Some typical values of the forbidden gap are 0 eV for YC₂, 0.1 eV for YPdBi, 0 eV for YS and 0 eV for YHg₃.